For BaFe4As12, the band gap is zero. Take the band gap of TaFeSb to be about 0.53 eV. The valence and conduction bands of Fe2B2O5 are separated by around 3.6 eV. How wide is the band gap in FeNiSb6? It's 0.16 eV. LaFeSiH is metallic, so its band gap is 0 eV. The band gap in PbFe0.5Nb0.5O3 amounts to around 2.67 eV. Fe2P is a metal (Eg = 0 eV). What is the band gap of Fe2SiSe4? It is 0.66 eV. The valence and conduction bands of BaZr0.92Fe0.08O3 are separated by 3.2 eV. Fe3Si5Y2 is a metal (Eg = 0 eV).